| Crystal | E_g (eV) |
|---|---|
| P2Pd3S8 | 2.12 |
| PdSbSe | 0 |
| Ta3Pd3Te14 | 0 |
| PdSc | 0 |